Ca₅Ga₂Sb₆ has a bandgap of approximately 0.43 eV.

For CaGdAlO₄, the bandgap is 4.5 eV.

The accepted value for the bandgap of CaS is 4.4 eV.

Ca₃V₂O₈ is a wide-gap material with a bandgap of 3.55 eV.